Table 6. Gap of some solids
Material	Eg (eV)
BaSn5	0
MgSrSnSe4	1.8
Cu2BaSnSe2S2	1.63
Ge0.946Sn0.054	0.61
SnTa3	0
PbSnF4	3.5
CeRhSn	0
Cu1.95Zn1.1Sn0.96Se4	1.01
SnC2(SN)2	3.37
TiSnO3	1.82